TiNi₂Sn is metallic, so its band gap is 0 eV. Na₂Ti₆O₁₃ ($E_g$ = 3.5 eV) is a wide-gap material. Sr0.95La0.05TiO3 exhibits a band gap of about 3.02 eV. Ti₂Co has no band gap: it is a metal. The band gap is 3.12 eV in Sr0.97La0.03TiO3, against 3.0 eV in TiO₂ (rutile).